aluminum hydride (AlH3)
Band gap: 3.72 eV

CePd2Al3
Band gap: 0 eV

lutetium aluminum garnet
Band gap: 7.0 eV

MoAl3
Band gap: 0 eV

CuAlGeSe4
Band gap: 2.25 eV

AlTh2
Band gap: 0 eV